For RuS1.95, the forbidden gap is around 1.36 eV.

RuSi has a forbidden gap of about 0.26 eV.

YRuO3's forbidden gap is 0.07 eV.

Ru2Si3 (orthorhombic) is a semiconductor with a forbidden gap of 1.08 eV.

Consider RhSe3, which has a forbidden gap of 0.7 eV.

For Mo0.8Rh0.2, the forbidden gap is zero.